Table 8. Bandgap of some solids
Material	E_g (eV)
Cs3AuP2Se8	2.24
WP2	0
LaOs4P12	0
RuPAs	0.8
TlDyP2Se6	2.03
Cs2MnP2Se6	2.19
SiP2	2.0
P (black)	0.3
Li3GaP2	2.18
Sn3PO5F	3.62